Table 8. Band gap of some solids
Material	E_g (eV)
CeCu₂Si₂	0
Ta₃Si	0
Fe₃Sc₂Si₅	0
Si0.046Ge0.945Sn0.009	0.7
Tl₂SiS₃	2.6
Lu₂SiO₅	6.6